Ru2Zr is metallic, so its bandgap is 0 eV.

RuS1.90 has a bandgap of about 1.25 eV.

For RuGa2, Eg = 0.42 eV.

RuSi is a narrow-gap material whose bandgap is about 0.26 eV.

ScRuSi is a metallic conductor, and has no bandgap.

The bandgap of RuGe (0.15 eV) is narrower than that of RuS1.96 (1.38 eV).

RuTi has a bandgap of 0 eV. It is a metal.

RuSb2's bandgap is around 0.3 eV.

For Sn7Ru3, the bandgap is zero.